The energy gap of MgTe is around 3.5 eV.

The conduction band of MgSe lies 4.05 eV above its valence band.

MgZn5 has an energy gap of 0 eV. It is a metal.

The valence and conduction bands of Mg3(VO4)2 are separated by about 3.85 eV.

Eg(Mg2CoH5) = 2.0 eV.

With an energy gap of 3.6 eV, MgTi2O5 is a wide-gap material.

The energy gap in Mg0.27Zn0.73O amounts to approximately 3.92 eV.

LuMnO3 is a semiconductor with an energy gap of about 1.1 eV.

For LuAl3, the energy gap is zero.

B2LuOs is a metal, with no energy gap.